Cs3Bi0.96Sb1.04Br9 exhibits a band gap of 2.47 eV.

For Gd2FeSbO7, $E_g$ = 2.15 eV.

The accepted value for the band gap of Ca6As1.01Sb0.99N2 is 1.5 eV.

Consider Cs3Bi1.2Sb0.8Br9, which has a band gap of about 2.47 eV.